Laboratory data

When Mg2Ge (Fm-3m, at the higher temperatures up to 300 K, by optical absorption, on a single crystal) is measured, the temperature slope of the gap is -0.18 meV/K.